It takes approximately 4.8 eV to lift an electron across the band gap of ScNbO₄. Bi₂InNbO₇ exhibits a band gap of 2.7 eV. KNb₃O₈ possesses a band gap of 3.7 eV. FeNb₄Se₈ is a metal, with no band gap. OsNb₃ has no band gap: it is a metal. NbS₃ (P21/m) is characterized by a band gap of around 0.38 eV. Ti₂Nb is a metal (E_g = 0 eV). DyNbO₄ has a 4.93 eV band gap. CsNbWO₆ has a 3.5 eV band gap. The band gap of IrNb is 0 eV, as it is metallic.